Some typical values of the energy gap are 2.3 eV for antimony triiodide (SbI₃), 5.9 eV for sodium iodide (NaI), 2.71 eV for InI₃ (P21/c) and 0.1 eV for zirconium diiodide.